| Crystal | $E_g$ (eV) |
|---|---|
| europium(II) telluride (EuTe) | 2.0 |
| Cd0.9432Zn0.0568Te | 1.55 |
| iron ditelluride (FeTe2) | 0.92 |
| Pd3Te | 0 |
| Ag2SnTe3 | 0.08 |
| K2Cd3Te4 | 2.26 |